KTaO3 (Pm-3m): Hydrostatic electrostriction coefficient Qh of cubic KTaO3, equal to the slope of the inverse static dielectric susceptibility with hydrostatic pressure divided by 2 eps0, (1/(2 eps0)) d(1/chi)/dp. Positive means that compression lowers the permittivity. Experimental value quoted from Uwe and Sakudo (1975), being the sum Q11 + 2 Q12 of their components (0.087 and -0.023 m^4/C^2); temperature not stated by measurement -> value 0.041 m^4/C^2